Values from experiment

When ZnS (F-43m) is measured, the unit cell is a = 5.475 Å, 20.51 Å³ per atom.